The band gap of Lu0.5Sc0.5FeO3 is 1.75 eV. CoSc is a metal, with no band gap. How wide is the band gap in ZnSc2Se4? It's 1.35 eV. Scandium niobate (ScNbO4) is a wide-gap material with a band gap of about 4.8 eV.